Task: give the experimental result for Al2P3H12N3O12 (C2/c, 293 K).
Answer: unit cell 8.8 Å³ per atom

Q: What unit cell has been measured for MnO2 (Pnma)?
A: a = 9.27 Å, b = 2.87 Å, c = 4.53 Å, 10.0 Å³ per atom.

Task: give the experimental result for Ti4Cu2O (Fd-3m, powder).
Answer: unit cell a = 11.44 Å

Q: What unit cell has been measured for YHTe (P-6m2)?
A: a = 4.01 Å.

Q: What unit cell has been measured for CoH7C3NO6 (P63, 30 K)?
A: a = 12.6 Å, c = 8.24 Å, 10.5 Å³ per atom.

Q: What unit cell has been measured for RbCd(NO2)3 (R3, powder)?
A: a = 7.62 Å.

Task: give the experimental result for LaZn0.6Sb2 (P4/nmm).
Answer: unit cell a = 4.39 Å, c = 10.51 Å

Q: What unit cell has been measured for Ca3Fe2Si3O12 (Ia-3d, garnet)?
A: a = 12.03 Å.

Q: What unit cell has been measured for Cr2FeS4 (Fd-3m)?
A: a = 9.99 Å, 17.8 Å³ per atom.

Q: What unit cell has been measured for KC2O3N10H3 (P21/c, 170 K)?
A: 11.7 Å³ per atom.

Task: give the experimental result for Zn3(AsO3)2 (P21/c, 120 K).
Answer: unit cell a = 8.24 Å, b = 5.18 Å, c = 15.82 Å

Task: give the experimental result for ThB2Ru3 (P6/mmm).
Answer: unit cell a = 5.53 Å, c = 3.07 Å, 13.5 Å³ per atom